Cd2P3I is a semiconductor. Its band gap is 1.74 eV. Cadmium tetraphosphide is known to have a band gap of 1.0 eV.